Ti0.875V0.125O2 possesses a band gap of approximately 2.59 eV.

Ca5Mg4(VO4)6 is a semiconductor with a band gap of 2.59 eV.

LaVO3 (E_g = 1.1 eV) is a semiconductor.

V3Ni is a metal, with no band gap.